{"formula": "BiTeBr (P3m1, powder, ordered layered BiTeI-type, P3m1, 300 K)", "source": "experimental", "bulk modulus [GPa]": 22}
{"formula": "HoPO4 (I41/amd, zircon, 300 K)", "source": "experimental", "bulk modulus [GPa]": 152}
{"formula": "Sr (Fm-3m)", "source": "experimental", "bulk modulus [GPa]": 12.4}
{"formula": "Ge (Fd-3m)", "source": "experimental", "bulk modulus [GPa]": 74}
{"formula": "GdFeO3 (Pnma, orthorhombic perovskite)", "source": "experimental", "bulk modulus [GPa]": 182.9}
{"formula": "Ge3N4 (Fd-3m)", "source": "experimental", "bulk modulus [GPa]": 254}
{"formula": "CaMg(CO3)2 (R-3, dolomite, ordered)", "source": "experimental", "bulk modulus [GPa]": 94.9}
{"formula": "LaFeO3 (Pnma, powder, 290 K)", "source": "experimental", "bulk modulus [GPa]": 170}
{"formula": "La4Ni3O10 (P21/c, powder, monoclinic trilayer Ruddlesden-Popper, 300 K)", "source": "experimental", "bulk modulus [GPa]": 188}
{"formula": "MgF2 (P42/mnm)", "source": "experimental", "bulk modulus [GPa]": 105.1}
{"formula": "TiTe2 (P-3m1, powder, 1T, CdI2-type trigonal)", "source": "experimental", "bulk modulus [GPa]": 28.6}
{"formula": "PbSe (Fm-3m)", "source": "experimental", "bulk modulus [GPa]": 54.1}